Fe2O3 is characterized by a gap of about 2.2 eV.

Another example is Pb2.2Sn0.8O4, with a gap of about 2.5 eV.